compound	standard entropy (experimental) [J/(mol K)]
KNO3 (Pnma, 298.15 K)	133
Ca (Fm-3m, 298.15 K)	42
BeF2 (P3121, 298.15 K)	53
CaSO4 (Cmcm, 298.15 K)	107
UO2Cl2 (Pnma, 298.15 K)	150
Na2SiO3 (Cmc21, 298 K)	114
MgCO3 (R-3c, 298.15 K)	65
BiSBr (Pnma, 298 K)	134
Dy (P63/mmc, 298.15 K)	76
Al(FeB)2 (Cmmm, polycrystal, 298 K)	93
Sr5Nb4O15 (P-3c1, 298 K)	524
Be (P63/mmc, 298.15 K)	9.5
SnSb4Te7 (P-3m1, powder, 298 K)	613
SrO (Fm-3m, 298.15 K)	54
LiI (Fm-3m, 298.15 K)	87
SiO2 (P3121, alpha-quartz, 298.15 K)	41
Pr2O3 (P-3m1, 298.15 K)	153
Sc (P63/mmc, 298.15 K)	35
Na4NpO5 (I4/m, polycrystal, 298.15 K)	248
CaMgSiO4 (Pnma, 298.15 K)	108
C4H9NO3 (P212121, powder, 298.15 K)	165
MnSe (Fm-3m, 298.15 K)	91
GaN (P63mc, give or take 1.5, at 298 K, by low-temperature heat-capacity calorimetry)	36
MoPb2O5 (C2/m, powder, 298.15 K)	245